Consider Mg0.457Mn0.543SiN2, which has a bandgap of 3.6 eV. With a bandgap of 2.2 eV, Li3N is a semiconductor. ThNCl is a wide-gap material whose bandgap is 3.79 eV. Hf3N4 possesses a bandgap of around 1.8 eV. Nb4N3 is a metal, with no bandgap. For HfNCl, E_g = 3.5 eV. What is the bandgap of BaSi2O2N2? It is 6.6 eV. BaTaO2N's bandgap is around 1.8 eV. Ti2InN has no bandgap: it is a metal. Zn3WN4 is characterized by a bandgap of approximately 4.0 eV.